Some typical values of the forbidden gap are 0.33 eV for Tb4Ti(SeO)4 and 1.57 eV for Li0.2Na0.8AsSe2.